Table 6. Forbidden gap of some solids
Material	Eg (eV)
K2HC3N3O3	4.94
yttrium gallium garnet	6.6
Ca0.98Mg0.02TiO3	3.44
distrontium divanadate (Sr2V2O7)	2.97